[experimental] BiSBr (Pnma, film, photothermal deflection spectroscopy): smallest direct gap = 2.03 eV
[experimental] WSe2 (P63/mmc, spectroscopic ellipsometry): smallest direct gap = 1.62 eV
[experimental] ScN (Fm-3m, film, 80 nm, spectroscopic ellipsometry, 295 K): smallest direct gap = 2.03 eV
[experimental] FeSb2 (Pnnm, orthorhombic Pnnm, optical conductivity, along b): smallest direct gap = 0.08 eV
[experimental] NaSbS2 (Fm-3m, optical absorption): smallest direct gap = 2.0 eV
[experimental] BiI3 (R-3, spectroscopic ellipsometry): smallest direct gap = 1.96 eV
[experimental] Li3Sb (Fm-3m, film, optical): smallest direct gap = 3.1 eV
[experimental] Ga2O3 (R-3c, film, alpha (corundum, rhombohedral), generalized spectroscopic ellipsometry, in the basal plane, 300 K): smallest direct gap = 5.46 eV
[experimental] SrTiO3 (Pm-3m, film, perovskite, coherently strained, spectroscopic ellipsometry): smallest direct gap = 3.83 eV
[experimental] LuN (Fm-3m, film, optical spectroscopy): smallest direct gap = 1.7 eV
[experimental] TaNO (P21/c, powder, optical): smallest direct gap = 2.67 eV
[experimental] TiIrSb (F-43m, powder, diffuse reflectance): smallest direct gap = 2.4 eV
[experimental] Al4SiC4 (P63mc, hexagonal wurtzite-type Al4SiC4, phase modulated spectroscopic ellipsometry): smallest direct gap = 3.2 eV
[experimental] Te2Mo (P63/mmc, room-temperature photoluminescence): smallest direct gap = 1.03 eV
[experimental] Sn0.917In0.083S (Pnma, film, optical absorption): smallest direct gap = 1.48 eV
[experimental] BaSrTi2O6 (Pm-3m, optical transmittance): smallest direct gap = 3.96 eV
[experimental] Ba5Nb4O15 (P-3m1, powder, diffuse reflectance): smallest direct gap = 3.9 eV
[experimental] Cs2AgBiBr2.01I3.99 (Fm-3m, optical absorption): smallest direct gap = 2.16 eV
[experimental] Mn2Ga2S5 (P-3m1, powder, diffuse reflectance): smallest direct gap = 1.92 eV
[experimental] CdO (Fm-3m, film, room-temperature transmission): smallest direct gap = 2.42 eV